RuS1.95
Gap: 1.36 eV

RuBe₂
Gap: 0 eV

LaRuSn₃
Gap: 0 eV

RuSb
Gap: 0 eV